Sr3B6Rh8 has a band gap of 0 eV. It is a metal.

Mg10Ir19B16 is a metal, with no band gap.

Iron monoboride (FeB) is metallic, so its band gap is 0 eV.

Manganese monoboride is a metallic conductor, and has no band gap.

For boron oxide (B2O3), the band gap is approximately 9.0 eV.

The band gap in ytterbium hexaboride (YbB6) amounts to around 0.3 eV.

CeCo3B2 has no band gap: it is a metal.

What is the band gap of Cr2B5? It has none, as it is a metal.

Trinickel boride has no band gap: it is a metal.

ErIr4B4 is a metal (Eg = 0 eV).